CoNi2S4 is metallic, so its band gap is 0 eV.

RbNi2Se2 is a metal (Eg = 0 eV).

Ne has a band gap of about 21.58 eV.

NdGa2 is a metal, with no band gap.

NdOs4Sb12 has a band gap of 0 eV. It is a metal.

NdMo6S8 is metallic, so its band gap is 0 eV.

NdS is a metal, with no band gap.

Lu0.5Nd0.5VO4's band gap is 3.65 eV.

Nd has no band gap: it is a metal.

For NdTe2, Eg = 0.48 eV.